CeBe₁₃ is a metal, with no band gap.

BeTe exhibits a band gap of approximately 2.8 eV.

NH₄Be₂BO₃F₂ possesses a band gap of 8.12 eV.

The conduction band of Be0.6Zn0.4O lies about 5.01 eV above its valence band.